## Al2NpPd5 (I4/mmm, along c, from the magnetic susceptibility)
Measured results
effective paramagnetic moment: 3.1 μB

## EuAuAs (P63/mmc, in the basal plane, up to 300 K, from a Curie–Weiss fit to susceptibility, on a single crystal)
Measured results
effective paramagnetic moment: 8 μB

## CeNiGe2 (Cmcm, roughly, fitted above 100 K, from a Curie–Weiss fit, on a polycrystal)
Measured results
effective paramagnetic moment: 2.4 μB

## EuRh2Si2 (I4/mmm, fitted above about 35 K, from a Curie–Weiss fit to susceptibility, on a single crystal)
Measured results
effective paramagnetic moment: 8.2 μB

## EuIn2P2 (P63/mmc, in the basal plane, fitted above 80 K, by magnetic susceptibility, on a single crystal)
Measured results
effective paramagnetic moment: 7.9 μB

## AuGeNd (P63mc, from a Curie–Weiss fit to susceptibility)
Measured results
effective paramagnetic moment: 3.5 μB

## ErRuSi (Pnma, from a Curie–Weiss fit, on a polycrystal)
Measured results
effective paramagnetic moment: 9.5 μB

## ErPd3S4 (Pm-3n, from the magnetic susceptibility, on a polycrystal)
Measured results
effective paramagnetic moment: 9.2 μB

## NdSbSc (I4/mmm, fitted from 150 to 300 K, from a Curie–Weiss fit, on a polycrystal)
Measured results
effective paramagnetic moment: 3.7 μB

## UAs2 (P4/nmm)
Measured results
effective paramagnetic moment: 2.9 μB

## CeIrAl4Si2 (P4/mmm, in the basal plane, with the field along a, from the magnetic susceptibility, on a single crystal)
Measured results
effective paramagnetic moment: 2.6 μB

## NdRuAsO (P4/nmm, fitted from 50 to 300 K, from a Curie–Weiss fit, on a polycrystal)
Measured results
effective paramagnetic moment: 3.5 μB

## CeIr3Si2 (Imma, along c, fitted above 100 K, from the magnetic susceptibility, on a single crystal)
Measured results
effective paramagnetic moment: 2.6 μB